Ti4MnBi2 is metallic, so its energy gap is 0 eV.

Eg(MnSiN2) = 3.5 eV.

Cs4MnSb2Cl12 is a semiconductor with an energy gap of about 2.98 eV.

For Sr2MnGe2O7, Eg = 3.5 eV.

PdMn is metallic, so its energy gap is 0 eV.

The conduction band of MnZnTe2 lies approximately 2.0 eV above its valence band.

What is the energy gap of Mn4Si7? It is 0.6 eV.

With an energy gap of 2.32 eV, Zn0.88Mn0.12Te is a semiconductor.

Consider MnP4 (C2/c), which has an energy gap of approximately 0.28 eV.

Take the energy gap of Mn(SbO2)2 to be 2.65 eV.